The energy gap is 1.18 eV for Ba2MnO2Ag1.86Se2 and 2.46 eV for Ba₂ThS₆.